Copper gallium telluride's band gap is 1.23 eV. The band gap of AGS (2.7 eV) is narrower than that of Ga4SnS7 (3.1 eV). Ga2Se1.2Te1.8 has a band gap of 1.3 eV. Li0.1Zn0.9Ge1.1Ga0.9N3 has a band gap of about 3.1 eV. Another example is Ga0.85In0.15Se, with a band gap of 1.89 eV.